{"formula": "Ga2O3 (C2/m): Pressure at which bulk monoclinic β-Ga2O3 begins to transform to corundum-type α-Ga2O3 on compression (lower end of the reported 20–22 GPa; an observed onset, not the equilibrium pressure)", "source": "lab-measured", "value [GPa]": 20}
{"formula": "Ga2O3 (C2/m, powder): Approximate pressure at which monoclinic β-Ga2O3 begins to transform irreversibly to corundum-type α-Ga2O3 on compression, seen in impurity luminescence measured at 85 K (nearly complete at about 19 GPa; an observed onset, not the equilibrium pressure)", "source": "lab-measured", "value [GPa]": 10}
{"formula": "B (Pnnm, gamma-B28 orthorhombic): isostructural transformation within gamma-B28", "source": "lab-measured", "value [GPa]": 40}
{"formula": "In2Se3 (P61, powder): Volume response of gamma-In2Se3 to hydrostatic pressure up to about 3 GPa at room temperature, as the zero-pressure bulk modulus K0 = -V dP/dV of a Birch-Murnaghan fit with K' fixed at 4 and V0 fixed at 853 A^3; positive means the cell shrinks under pressure", "source": "lab-measured", "value [GPa]": 28.2}
{"formula": "B2Mo (R-3m, 295 K): Pressure on room-temperature compression above which rhombohedral beta-MoB2 (R-3m) begins to transform to AlB2-type alpha-MoB2 (P6/mmm)", "source": "lab-measured", "value [GPa]": 65}
{"formula": "LaVO4 (I41/amd, nanostructure): Approximate pressure at which zircon-type LaVO4 nanorods transform irreversibly to the monazite structure on compression", "source": "lab-measured", "value [GPa]": 5}
{"formula": "V2O3 (R-3c, powder, 295 K): Bulk modulus of corundum-type V2O3 from a Birch-Murnaghan fit to the fall in cell volume under hydrostatic pressure up to 18.9 GPa at room temperature; the compression is anisotropic, with c/a rising with pressure", "source": "lab-measured", "value [GPa]": 197}
{"formula": "FeTe0.92 (P21/m, low-temperature monoclinic commensurate AFM phase to HP I): suppression of the commensurate AFM low-temperature phase", "source": "lab-measured", "value [GPa]": 1.5}
{"formula": "Y2O3 (C2/m, powder, 295 K): Pressure at which monoclinic B-type Y2O3 begins to transform to the hexagonal A-type phase on compression at room temperature (sluggish; the two coexist up to 44 GPa)", "source": "lab-measured", "value [GPa]": 23.5}
{"formula": "CdCO3 (R-3c, powder, 295 K): Zero-pressure bulk modulus B0 from a third-order Birch-Murnaghan fit (B' = 2.1, V0 = 342 A^3) to cell volume against pressure at room temperature, in an experiment reaching 40 GPa", "source": "lab-measured", "value [GPa]": 101}
{"formula": "Sn (I4/mmm, body-centered tetragonal to body-centered orthorhombic gamma-Sn, 300 K): bct to bco distortion on compression at room temperature", "source": "lab-measured", "value [GPa]": 32.5}
{"formula": "AlH3 (R-3c, powder, 295 K): Shrinkage of the alpha-AlH3 cell volume under hydrostatic pressure (not biaxial strain), given as the zero-pressure bulk modulus K0 = -V dP/dV of a third-order Birch-Murnaghan fit (K0' = 3.6) to room-temperature data up to about 50 GPa; positive means the volume falls as pressure rises; uncertainty 0.4 GPa", "source": "lab-measured", "value [GPa]": 45.3}
{"formula": "Mn3(SiTe3)2 (P-31c): Approximate pressure at which the thermal activation gap of Mn3Si2Te6 (polaron-hopping fit of resistance, 83.5 meV at ambient pressure) has fallen to zero with rising pressure", "source": "lab-measured", "value [GPa]": 7}
{"formula": "SrGeO3 (Pm-3m, powder, 295 K): Highest pressure reached in X-ray diffraction (22 to 55 GPa), up to which SrGeO3 stays a cubic perovskite with no tetragonal or orthorhombic distortion seen; a lower bound on any transition pressure, not a transition", "source": "lab-measured", "value [GPa]": 55}
{"formula": "SiC (R3m, 15-layer polytype): Approximate pressure at which a rocksalt-like (NaCl-type) structure appears when rhombohedral 15R-SiC (R3m) is compressed at room temperature. It is an onset on loading, not an equilibrium pressure; the conference abstract cites earlier work for the NaCl-type phase", "source": "lab-measured", "value [GPa]": 105}
{"formula": "CdS (F-43m, nanostructure): Pressure at which undoped zinc-blende CdS nanocrystals transform to the rock-salt structure on compression (the transition is reversible)", "source": "lab-measured", "value [GPa]": 4.89}
{"formula": "Y2O3 (Ia-3, nanostructure): Pressure at which cubic (C-type) Y2O3 in 37 nm particles starts to transform to the monoclinic (B-type) phase on compression at room temperature", "source": "lab-measured", "value [GPa]": 14.4}
{"formula": "LaSb (Fm-3m): Pressure of the cubic (rock-salt) to tetragonal structural transition of LaSb on compression, approximate, coinciding with the onset of superconductivity in electrical transport", "source": "lab-measured", "value [GPa]": 10.8}
{"formula": "InAs (F-43m, powder): Pressure at which InAs transforms from zinc blende (F-43m) to rocksalt (Fm-3m) on increasing pressure (uncertainty 0.5 GPa)", "source": "lab-measured", "value [GPa]": 7.5}
{"formula": "Sn (Im-3m, polycrystal, 295 K): Pressure at which bcc Sn begins to transform to hcp on compression at room temperature in helium, the most hydrostatic medium used, judged from a very weak hcp 101 reflection at the run's highest pressure", "source": "lab-measured", "value [GPa]": 177}
{"formula": "Tb2O3 (C2/m, powder, B-type monoclinic, 300 K): B-type to A-type, upstroke", "source": "lab-measured", "value [GPa]": 12}
{"formula": "CuFe2S3 (Pnma, powder, orthorhombic to hexagonal NiAs-type, 300 K): onset on compression, large hysteresis", "source": "lab-measured", "value [GPa]": 3.3}
{"formula": "C (Fd-3m): Elastic constant C13, coupling in-plane and c-axis strain, of carbon as hexagonal graphite (layered sp2, P63/mmc) instead of cubic diamond, at room temperature. This is graphite's own value, not a difference", "source": "lab-measured", "value [GPa]": 0}
{"formula": "CsEuFe4As4 (P4/mmm, powder, tetragonal 1144 type, 300 K): onset of tetragonal to half-collapsed tetragonal transition", "source": "lab-measured", "value [GPa]": 12}
{"formula": "H2O (I41/amd): Pressure of the metastable zero-temperature equilibrium above which ice VIII (I41/amd) is more stable than hexagonal ice; derived from experiments on proton-disordered ice Ih, which the source uses as the reference for the Cmc21 ice XI to ice VIII transition", "source": "lab-measured", "value [GPa]": 0.4}
{"formula": "CsF (Fm-3m, powder): Zero-pressure bulk modulus K0 of the high-pressure CsCl-type (B2, Pm-3m) phase of CsF, extrapolated by a third-order Birch-Murnaghan fit (K0' = 5.18) to room-temperature volumes from above 5 GPa to 120 GPa; the value for that phase itself, not a difference from rocksalt; uncertainty 1.3 GPa", "source": "lab-measured", "value [GPa]": 29.746}
{"formula": "CsPb2Cl5 (I4/mcm): Hydrostatic pressure up to which a single crystal keeps its I4/mcm structure with no phase transition at room temperature (a lower bound: the highest pressure studied)", "source": "lab-measured", "value [GPa]": 4.2}
{"formula": "CaO (Fm-3m, powder, 295 K): Zero-pressure bulk modulus of CsCl-type (B2, Pm-3m) CaO at 295 K, 140 ± 20 GPa from a fit to high-pressure volumes with K' fixed at 4; rocksalt CaO has 125 GPa (K' fixed at 3.6) in the same study", "source": "lab-measured", "value [GPa]": 140}
{"formula": "CdTe (F-43m, powder): Pressure of the zincblende to rocksalt transition, on increasing pressure, in CdTe with 11% of the Cd replaced by Be (raised from the 4 GPa quoted for pure CdTe)", "source": "lab-measured", "value [GPa]": 5}
{"formula": "WTe2 (Pmn21, powder, orthorhombic Td to monoclinic 1T'): Td to 1T' transition, first appearance of 1T' diffraction signal on compression", "source": "lab-measured", "value [GPa]": 4}
{"formula": "Al2W (P6422, powder): Zero-pressure bulk modulus K0 = -V dP/dV of CrSi2-type WAl2, from a third-order Birch-Murnaghan fit (K' = 7.7) to the fall of the cell volume under compression to 31.5 GPa; uncertainty 11 GPa", "source": "lab-measured", "value [GPa]": 168}
{"formula": "In2Se3 (R3m, powder, 295 K): Approximate hydrostatic pressure at which R3m α-In2Se3 transforms to monoclinic C2/m β'-In2Se3, on compression in helium at room temperature", "source": "lab-measured", "value [GPa]": 1}